formula	value (experimental) [K]
TaSe2 (P-3m1, polycrystal): Superconducting ordering temperature (resistive) of 1T-TaSeTe, with half of the Se replaced by Te, the highest among 1T-TaSe2-xTex polycrystals with x from 0.8 to 1.3	0.73
SiO2 (P3221): Temperature of the displacive alpha-to-beta quartz transition with 24% of Si replaced by Ge (uncertainty 50 K), raised from 846 K in pure quartz	1300
LaCoO3 (R-3c, polycrystal): Ferromagnetic transition temperature with 30% of the Co replaced by Ni (undoped LaCoO3 showed no transition)	54
Mn3(SiTe3)2 (P-31c): Ferrimagnetic ordering temperature of Mn3Si2Te6 at a pressure of 10 GPa, having risen linearly from about 78 K at ambient pressure	214
Te2Ir (Pa-3): Temperature of the first-order structural transition in pyrite-type IrTe2 with about a quarter of its Ir sites vacant (Ir3Te8): cubic Pa-3 above it, slightly rhombohedral R-3 below it	350
Ni2Mo3O8 (P63mc, powder): Curie-Weiss temperature (positive = ferromagnetic; fit over 150-300 K) when Mg replaces half of the Ni, mainly on the tetrahedral site, and not Mo (MgNiMo3O8); it rises from -55.5 K in undoped Ni2Mo3O8	6.5
LaNbO4 (C2/c, polycrystal): Temperature of the second-order ferroelastic transition from monoclinic fergusonite (below) to tetragonal scheelite (above) with 25% of the Nb replaced by V; approximate, lowered from 770 K in undoped LaNbO4	215
PtSe2 (P-3m1, nanostructure, 6 layers): Néel temperature (antiferromagnetic order, inferred from magnetoresistance hysteresis) of six-layer PtSe2 with about 5.5% of its Pt replaced by Fe, gated at -70 V to 8.9e13 holes per cm2	25
Sb2Te (P-3m1, polycrystal): Ferromagnetic Curie temperature of Sb1.96Mn0.04Te (Mn replacing 2% of the Sb in Sb2Te)	4.1
Mn2P (P-62m): Néel temperature of Mn2P, below which it orders antiferromagnetically, from the peak in the heat capacity (± 0.5 K)	102.5
TaPbSe2 (P-6m2): Size of the step-like drop (about 25%) in the superconducting transition temperature of PbTaSe2 as hydrostatic pressure rises through 0.25 GPa, where the ambient P-6m2 phase transforms to the high-pressure structure; positive means Tc falls (approximate)	1
Pr(MnSi)2 (I4/mmm): Curie temperature (antiferromagnetic to ferromagnetic order of the Mn sublattice on cooling) of the end member PrMn2Ge2, with all of the Si replaced by Ge (x = 1); unsubstituted PrMn2Si2 is an antiferromagnet	328